Measured properties

In0.9Ni0.1TaO3.95 (P2/c) by measurement -> unit cell c = 5.154 Å
C20H14CdO10 (P-1, 110 K) by measurement -> unit cell 9.88 Å³ per atom
ZrSiO4 (I41/amd) by measurement -> unit cell a = 6.6 Å, c = 5.88 Å, 10.67 Å³ per atom
C4H3O2N2I (P21, 298 K) by measurement -> unit cell 12.92 Å³ per atom